Ru2Si3 (orthorhombic)
Forbidden gap: 1.08 eV

RuS1.92
Forbidden gap: 1.29 eV